Experimental results

compound, source, unit cell
Li2NiGe3O8 (P4332), experimental, "a = 8.181 Å, 9.78 Å³ per atom"
LuPO4 (I41/amd), experimental, "a = 6.792 Å, c = 5.955 Å, 11.45 Å³ per atom"